For CsPbBr2.7Cl0.3, the bandgap is approximately 2.36 eV.

The bandgap in caesium cadmium bromide amounts to about 4.1 eV.

How wide is the bandgap in bismuth oxide bromide (BiOBr)? It's 2.75 eV.

Going from lead bismuth oxybromide (PbBiO2Br) to silver bromide, the bandgap rises from 2.47 eV to 2.6 eV.

CsPbBr0.9Cl2.1 has a wider bandgap (2.72 eV) than Cs3Bi2Br6.75Cl2.25 (2.67 eV).

Ba1.812H2.618Br has a bandgap of 3.1 eV.

Cu6PS5Br is a semiconductor with a bandgap of 2.2 eV.

Thallium bromide (TlBr) has a 2.68 eV bandgap.